Measured properties

Experiments find that BaCa2C2O6F2 (Cmcm) has a unit cell of a = 12.501 Å, b = 5.846 Å, c = 9.443 Å, 13.27 Å³ per atom.

Experiment gives Li2SnS3 (C2/c, 296 K) a unit cell of a = 6.396 Å, b = 11.086 Å, c = 12.405 Å.

Experiment gives C21H17ClFN3O2 (P1, 100 K) a unit cell of 10.26 Å³ per atom.

Experiment gives C8H12I2Se (C2/c, 143 K) a unit cell of 11.67 Å³ per atom.

Experiments find that C6H8O3N2 (C2/c, 120 K) has a unit cell of 9.15 Å³ per atom.

Experiment gives Na2FeCuF7 (C2/c, 293 K) a unit cell of 12.64 Å³ per atom.

Experiments find that BePd2 (I4/mmm, powder, 295 K) has a unit cell of a = 2.75 Å, c = 9.715 Å.

Experiments find that Ni (Fm-3m) has a unit cell of a = 3.52 Å, 10.90 Å³ per atom.

Experiment gives CuMnAs (Pnma, orthorhombic Pnma) a unit cell of a = 6.586 Å, b = 3.867 Å, c = 7.32 Å.

Experiment gives C6H12O3NCl (P21, 90 K) a unit cell of 8.79 Å³ per atom.

Experiment gives BaGa2H2 (P-3m1) a unit cell of a = 4.529 Å, c = 4.899 Å, 17.40 Å³ per atom.

Experiments find that Pr2MnNiO6 (P21/c) has a unit cell of a = 5.446 Å, b = 5.469 Å.

Experiments find that MgO (Fm-3m, 300 K) has a unit cell of a = 4.213 Å, 9.34 Å³ per atom.

Experiments find that Ba5Yb8Zn4O21 (I4/m) has a unit cell of a = 13.635 Å, c = 5.659 Å, 13.84 Å³ per atom.

Experiment gives Tl4Sn5Sb8Se24 (C2/m, 293 K) a unit cell of 27.45 Å³ per atom.

Experiments find that Ca3VN3 (Cmcm) has a unit cell of a = 8.544 Å, b = 10.38 Å, c = 5.064 Å.

Experiment gives LaRu4P12 (Im-3) a unit cell of a = 8.056 Å.

Experiment gives SmMn2Ge1.4Si0.6 (I4/mmm) a unit cell of a = 4.025 Å, c = 10.751 Å.

Experiment gives CsYbF3 (Pm-3m, powder) a unit cell of a = 4.613 Å.

Experiment gives C8H4Cu3IN8 (C2/m, 180 K) a unit cell of 11.85 Å³ per atom.

Experiments find that K2TbF6 (C2/c) has a unit cell of 14.88 Å³ per atom.

Experiment gives H4CN (P21/c, 296 K) a unit cell of 7.22 Å³ per atom.

Experiments find that AlFe3 (Fm-3m, 295 K) has a unit cell of a = 5.79 Å.

Experiment gives Cu2As (P4/nmm) a unit cell of a = 3.788 Å, c = 5.942 Å, 14.21 Å³ per atom.